Table 9. Band-gap energy of some solids
Material	E_g (eV)
Gd2FeSbO7	2.15
CeFeGe3	0
EuFe2P2	0
La(FeP)2	0
Lu0.5Sc0.5FeO3	1.75
triiron silicide	0